Measurements on SmH2 (Fm-3m) yield a formation enthalpy of -224 kJ/mol.
By experiment, one obtains for Sm2O3 (C2/m, powder, 298.15 K) a formation enthalpy of -1820 kJ/mol.
By experiment, one obtains for SrTiO3 (Pm-3m, 298 K) a formation enthalpy of -1670 kJ/mol.
Measurements on Ca3V2O8 (R3c, 298 K) yield a formation enthalpy of -3780 kJ/mol.
Measurements on CrB2 (P6/mmm, 298 K) yield a formation enthalpy of -119 kJ/mol.
By experiment, one obtains for Cu3N (Pm-3m, 298 K) a formation enthalpy of 73 kJ/mol.
Measurements on SrSi (Cmcm, powder, 298 K) yield a formation enthalpy of -103 kJ/mol.
By experiment, one obtains for TlAgS (Pnma, 298 K) a formation enthalpy of -73 kJ/mol.
By experiment, one obtains for K2ReCl6 (Fm-3m) a formation enthalpy of -1330 kJ/mol.
Measurements on BaO2 (I4/mmm, 298 K) yield a formation enthalpy of -634 kJ/mol.
By experiment, one obtains for U3Si2 (P4/mbm) a formation enthalpy of -169 kJ/mol.
By experiment, one obtains for Y2.96Th0.04Fe5O12 (Ia-3d, doped, cubic garnet, 298 K) a formation enthalpy of -4990 kJ/mol.
By experiment, one obtains for Na2Ti6O13 (C2/m, powder, 298.15 K) a formation enthalpy of -6320 kJ/mol.
Measurements on Bi2O3 (P21/c, 298 K) yield a formation enthalpy of -571 kJ/mol.
Measurements on Ni7Hf2 (C2/m, 298 K) yield a formation enthalpy of -397 kJ/mol.
By experiment, one obtains for NiBi3 (Pnma, 298.15 K) a formation enthalpy of -8 kJ/mol.
By experiment, one obtains for NH4ClO4 (Pnma, 298.15 K) a formation enthalpy of -295 kJ/mol.
By experiment, one obtains for K2TaCl6 (Fm-3m, powder, 298.15 K) a formation enthalpy of -1680 kJ/mol.
By experiment, one obtains for LiTaO3 (R3c, powder, rhombohedral, 298 K) a formation enthalpy of -1420 kJ/mol.
Measurements on CdO (Fm-3m, 298 K) yield a formation enthalpy of -258 kJ/mol.
Measurements on HfN (Fm-3m, 298 K) yield a formation enthalpy of -374 kJ/mol.
Measurements on CdS (F-43m, powder, 298 K) yield a formation enthalpy of -148 kJ/mol.
By experiment, one obtains for Bi2SeO2 (I4/mmm, 298 K) a formation enthalpy of -438 kJ/mol.
Measurements on YPd3 (Pm-3m, give or take 0.067, by direct synthesis calorimetry) yield a formation enthalpy of -316 kJ/mol.
By experiment, one obtains for CuY (Pm-3m) a formation enthalpy of -39 kJ/mol.
Measurements on SrCO3 (Pnma, powder, 298.15 K) yield a formation enthalpy of -1230 kJ/mol.
By experiment, one obtains for Cu0.96Ni5.04Sn2 (Pmmn, 298 K) a formation enthalpy of -173 kJ/mol.
Measurements on Tm2O3 (Ia-3, powder, 298.15 K) yield a formation enthalpy of -1890 kJ/mol.
By experiment, one obtains for In7Ni3 (Im-3m, 298.15 K) a formation enthalpy of -177 kJ/mol.
By experiment, one obtains for V2O5 (Pmmn, powder, 298 K) a formation enthalpy of -1550 kJ/mol.
By experiment, one obtains for LaCl3 (P63/m, powder) a formation enthalpy of -1070 kJ/mol.
Measurements on LiCuO (I4/mmm, powder, 298 K) yield a formation enthalpy of -391 kJ/mol.